Band gap
- BaZnBO3F: 5.56 eV
- Zn2PN3: 3.7 eV